Cu6Si6O18
Bandgap: 3.52 eV

CuNbO3 (monoclinic)
Bandgap: 2.0 eV

KCuCe2S6
Bandgap: 1.8 eV

KCu4S2Te
Bandgap: 0 eV

Rb3Cu8S6
Bandgap: 0 eV

Cu1.96Zn0.99Ge0.28Si0.74Se4
Bandgap: 1.86 eV